Band gap
- FeGa5U: 0 eV
- Fe2TiO4: 2.12 eV
- BaZr0.96Fe0.04O3: 3.4 eV
- YFe2Ge2: 0 eV
- CrFeAs: 0 eV
- Fe3Th7: 0 eV